[lab-measured] Ba0.9Ca0.1TiO3 (P4mm, tetragonal perovskite, 300 K): unit cell = a = 3.978 Å, c = 4.024 Å
[lab-measured] WSe2 (P63/mmc, monolayer, 2H monolayer, 100 K): unit cell = a = 3.2 Å
[lab-measured] LiMnCrF6 (P321, powder): unit cell = c = 4.73 Å
[lab-measured] ZnP2C12O7 (P21): unit cell = 15.85 Å³ per atom
[lab-measured] Ni3S4 (Fd-3m): unit cell = a = 9.65 Å, 16.05 Å³ per atom
[lab-measured] Na0.6734MnO2 (P63/mmc): unit cell = a = 2.873 Å, c = 11.167 Å
[lab-measured] Gd0.875Y0.125AlO3 (Pnma): unit cell = a = 5.3 Å, b = 7.43 Å, c = 5.24 Å
[lab-measured] As2S2O9 (P21/c): unit cell = 14.13 Å³ per atom
[lab-measured] C10H9NO3S (P-1, 296 K): unit cell = 10.81 Å³ per atom
[lab-measured] C5H7O2N5S (P21/c, 173 K): unit cell = 10.74 Å³ per atom
[lab-measured] K3ErSi3H2O10 (Pnma, 293 K): unit cell = a = 13.153 Å, b = 13.523 Å, c = 5.868 Å, 13.73 Å³ per atom
[lab-measured] HfTa (Im-3m): unit cell = a = 3.439 Å
[lab-measured] Pr2Zn3Ge6 (Cmcm, 293 K): unit cell = a = 5.938 Å, b = 24.708 Å, c = 5.936 Å, 19.79 Å³ per atom
[lab-measured] Ti5Si3 (P63/mcm): unit cell = a = 7.465 Å, c = 5.162 Å, 15.57 Å³ per atom
[lab-measured] Er2S3O12 (Pbcn): unit cell = a = 12.442 Å, b = 9.001 Å, c = 9.837 Å, 16.20 Å³ per atom
[lab-measured] K2ZnP4H8O16 (P-1, 292 K): unit cell = 11.48 Å³ per atom